Some typical values of the bandgap are 2.0 eV for osmium disulfide (OsS₂) and 2.87 eV for La₅As₂S₉Cl₃.